## LiAlSiO4 (Pna21)
Measured results
unit cell: a = 9.94 Å, b = 6.57 Å, c = 4.95 Å, 11.5 Å³ per atom

## ZrP2 (Pnma)
Measured results
unit cell: a = 6.5 Å, b = 3.52 Å, c = 8.76 Å, 16.7 Å³ per atom

## Cd0.8Na0.2VO3 (Pnma)
Measured results
unit cell: a = 5.32 Å, b = 7.5 Å, c = 5.26 Å

## Te2SO7 (Pmn21)
Measured results
unit cell: a = 8.91 Å, b = 6.88 Å, c = 4.68 Å, 14.3 Å³ per atom

## Rb2Ag2GeS4 (C2/c)
Measured results
unit cell: 26.1 Å³ per atom

## K2Mo3O10 (C2/c)
Measured results
unit cell: 16.0 Å³ per atom

## C6H7ON3S (P21/c, 293 K)
Measured results
unit cell: 11.0 Å³ per atom

## CsNO3 (P31)
Measured results
unit cell: a = 10.95 Å, c = 7.8 Å, 18.0 Å³ per atom